Table 7. Band gap of some solids
Material	E_g (eV)
BaGe₇P₁₂	1.6
Cd₂P₃Cl	1.87
In(PO₃)₃	5.6
Te₂P₂O₉	4.3
PuP	0
FePS	0.25